Cr₃Os is metallic, so its band gap is 0 eV. Take the band gap of holmium orthochromite to be approximately 3.29 eV. Cr₃B₂ is metallic, so its band gap is 0 eV. Dysprosium orthochromite ($E_g$ = 3.28 eV) is a wide-gap material. Consider bismuth iron chromium oxide (Bi₂FeCrO₆), which has a band gap of 1.5 eV. The band gap is 3.21 eV in gadolinium chromite (GdCrO₃), against 0.7 eV in chromium antimony triselenide. The conduction band of chromium disilicide lies 0.35 eV above its valence band. Chromium monosilicide (CrSi) has a band gap of 0 eV. It is a metal. CuCr₂Se₄ has no band gap: it is a metal.